| Material | $E_g$ (eV) |
|---|---|
| V3AsN | 0 |
| vanadium(III) oxide chloride (VOCl) | 2.0 |
| CsTi0.5W1.5O6 | 3.5 |
| lithium ditungstate | 4.03 |
| Bi2W2O9 | 3.0 |
| barium calcium tungsten oxide | 3.6 |